Sr₂GeSe₄ is known to have a band gap of 2.0 eV.

For Sr₂GeGa₂S₆O, Eg = 3.15 eV.

Eg(SrNdCuS₃) = 1.94 eV.

SrPd₂As₂ is a metal, with no band gap.

The band gap is 2.97 eV in Sr₂V₂O₇, against 1.95 eV in BaSrTa₂(NO₂)₂.